The accepted value for the band gap of Zn0.25Mn0.75Ga2Se4 is 2.52 eV.

How wide is the band gap in BaGa4Se7? It's approximately 2.64 eV.

The conduction band of Ga0.2In0.8P lies 1.54 eV above its valence band.

Going from CdGa4Sb4Te to Ba2GaSe4, the band gap rises from 0.8 eV to 1.63 eV.

Ga0.75In0.25Sb is characterized by a band gap of 0.5 eV.